What is the band gap of SrCd2P2? It is approximately 1.29 eV.

How wide is the band gap in BaSr2Sc2Cu2S2O5? It's 3.21 eV.